| Compound | Band-gap energy (eV) |
|---|---|
| Cd4HgTe5 | 1.05 |
| HoMnO3 | 1.35 |
| HoNbO4 | 4.93 |
| HoB6 | 0 |
| Ho2S3 | 2.58 |
| HoNi0.92Sb | 0.15 |
| CsZnHoTe3 | 2.12 |
| HoCrO3 | 3.29 |
| Ho(FeGe)2 | 0 |
| HoB12 | 0 |